NaF has a 11.5 eV band gap. The conduction band of CsF lies 9.9 eV above its valence band. The accepted value for the band gap of Sr2ScO3F is 5.38 eV. The valence and conduction bands of AgF are separated by about 2.8 eV. The conduction band of RbCdCO3F lies 5.35 eV above its valence band. For RbCaF3, $E_g$ = 10.9 eV.